Some typical values of the energy gap are 0.6 eV for SnSe0.8Te0.2, 0 eV for Ga2SnTa5, 2.2 eV for tin(IV) sulfide (SnS2), 1.78 eV for CsInSn2Se6, 0.24 eV for Pb0.97Sn0.03Se, 2.3 eV for CaSnN2, 2.62 eV for Li2MgSnSe4, 1.53 eV for SnS0.83Se1.17, 1.41 eV for SnS0.4Se1.6 and 2.86 eV for Bi12SnO20.